composition, source, unit cell
"Cu0.5Zn0.5Cr2Se4 (Fd-3m, 295 K)", experimental, a = 10.419 Å
"C10H10Cl6N2O2U (P-1, 293 K)", experimental, 14.89 Å³ per atom
"CuH20S2N2O14 (P21/c, 15 K)", experimental, 8.80 Å³ per atom
Eu0.962Ba0.038O (Fm-3m), experimental, a = 5.156 Å
BaFeF5 (I4), experimental, "a = 14.919 Å, c = 7.609 Å, 15.12 Å³ per atom"
"Ba3Si5O13 (P21/c, powder)", experimental, "a = 20.21 Å, b = 4.707 Å, c = 13.856 Å"
"MnCoSi (Pnma, powder)", experimental, a = 5.835 Å
Tb (P63/mmc), experimental, "a = 3.601 Å, c = 5.694 Å"